Reported measurements

Experiment gives CdF2 (Fm-3m, an indirect gap, at an unstated temperature) a band gap of 7.8 eV.
Experiments find that HgIn2Se4 (I-4) has a band gap of 1.45 eV.
Experiment gives Ga1.9124Sn0.0876O3 (C2/m, film, transmittance and reflectance) a band gap of 4.81 eV.
Experiment gives Cu2AgBiI6 (R-3m, film, trigonal, cation-disordered, optical absorption (FTIR and PDS)) a band gap of 2.06 eV.
Experiment gives Al0.52In0.48P (F-43m, photocurrent absorption, 300 K) a band gap of 2.24 eV.
Experiments find that BaSnO3 (Pm-3m, cubic perovskite, STEM-EELS, 300 K) has a band gap of 2.97 eV.
Experiment gives Si0.35Ge0.65 (P63/mmc, hexagonal (2H) random alloy, photoluminescence, 4 K) a band gap of 0.67 eV.
Experiment gives Ag2In2GeSe6 (Cc, optical absorption edge, 300 K) a band gap of 1.55 eV.
Experiments find that ZnCdSe2 (F-43m, experimental value quoted from Adachi's 2009 compilation) has a band gap of 2.1 eV.
Experiment gives Sr2Ni0.4Zn0.6TeO6 (C2/m, diffuse reflectance, 298 K) a band gap of 3.86 eV.
Experiment gives InCuS2 (F-43m, UV-vis absorption) a band gap of 1.45 eV.
Experiments find that CsDyZnS3 (Cmcm) has a band gap of 3.84 eV.
Experiment gives MnTe (P63mc, film, UV-Vis absorption) a band gap of 2.4 eV.
Experiment gives GaAs (F-43m, nanostructure, zinc blende, monochromated EELS) a band gap of 1.4 eV.
Experiment gives InSb (F-43m, zinc blende, FTIR transmittance, 300 K) a band gap of 0.17 eV.
Experiments find that LiInO2 (I41/amd, powder, tetragonal, UV-vis diffuse reflectance) has a band gap of 4.0 eV.